BaSi₂O₂N₂ is an insulator. Its gap is 6.6 eV. Ca₅(PO₄)₂(SiO₄) is characterized by a gap of about 5.16 eV. Gd₂O₃ is characterized by a gap of around 5.3 eV. Bi₂Zr₂O₇ is a semiconductor whose gap is 2.27 eV.